{"formula": "Ni3Bi2S2 (C2/m, roughly)", "source": "measured", "superconducting temperature [K]": 0.7}